Table 6. Bandgap of some solids
Material	E_g (eV)
LaFS0.25Se0.75	2.28
CuInS0.8Se1.2	1.09
vanadium tetrasulphide	1.0
MoWS4	1.4